| Material | Eg (eV) |
|---|---|
| magnesium tungsten oxide | 4.06 |
| RbWTaO6 | 3.8 |
| strontium magnesium tungstate (Sr2MgWO6) | 3.6 |
| tungsten(VI) oxide | 2.7 |
| nickel tungsten oxide (NiWO4) | 2.97 |
| Cs2WO1.3Cl4.7 | 1.35 |
| Ba1.25Sr0.75ZnWO6 | 3.34 |
| Nd3WO6Cl3 | 3.66 |
| tungsten(IV) selenide | 1.2 |
| LiLaMgWO6 | 3.7 |